What is the band gap of NiC2(SN)2? It is 2.5 eV.

KC3 is a metal, with no band gap.